LiZnPS4 is known to have a band gap of around 3.38 eV. The conduction band of Cd0.9766Zn0.0234Te lies 1.51 eV above its valence band. The accepted value for the band gap of Zn3GaInS6 is 3.26 eV. How wide is the band gap in Cu1.93Zn0.98Si1.03Se4? It's about 2.22 eV.